CsLiMoO₄ is a wide-gap material. Its band gap is 4.2 eV. CsInSnS₄ is characterized by a band gap of about 2.92 eV. CsIO₂F₂ is characterized by a band gap of approximately 4.5 eV. With a band gap of approximately 3.8 eV, Cs₃Cu₂I₅ is a wide-gap material. Cs₂AgBr₂I has a band gap of about 3.53 eV. With a band gap of about 3.38 eV, Cs₂CdGe₃S₈ is a wide-gap material.